Y4Si3S12 is a semiconductor whose forbidden gap is 2.5 eV. GdSi2 is metallic, so its forbidden gap is 0 eV. What is the forbidden gap of W3Si? It has none, as it is a metal. Ni2Si is metallic, so its forbidden gap is 0 eV. The forbidden gap of PdSi is 0 eV, as it is metallic. IrLaSi2 is a metallic conductor, and has no forbidden gap. ZrSi2 has no forbidden gap: it is a metal. Mo5SiB2 is metallic, so its forbidden gap is 0 eV. USi3 is a metallic conductor, and has no forbidden gap. BaGa2SiSe6 has a forbidden gap of 2.88 eV.